AuIn5Te8
Band gap: 0.77 eV

Cd0.95Mn0.05Te
Band gap: 1.66 eV

CrTe
Band gap: 0 eV

Ge3Bi2Te6
Band gap: 0.24 eV